Li4CdSn2S7
Band-gap energy: 2.59 eV

Na0.3K0.7Ag2PS4
Band-gap energy: 2.89 eV

SnS1.62Se0.38
Band-gap energy: 1.79 eV

CuLaPbS3
Band-gap energy: 1.5 eV

CdSnSBr2
Band-gap energy: 2.72 eV

GeS2
Band-gap energy: 3.4 eV